For KBiO3, E_g = 2.04 eV.

CsTaWO6 possesses a band gap of around 3.5 eV.

What is the band gap of NaBiMo1.5W0.5O8? It is 3.13 eV.

Sr2MoO4 is a metal (E_g = 0 eV).

What is the band gap of V2O5? It is 2.24 eV.

NaInO2 is known to have a band gap of approximately 3.9 eV.

What is the band gap of Ba3SiO? It is 0.62 eV.

The accepted value for the band gap of SrNb2V2O11 is approximately 2.01 eV.

Pb2Nb2Se4O15's band gap is around 3.15 eV.

Take the band gap of Nb2SnO6 to be 2.3 eV.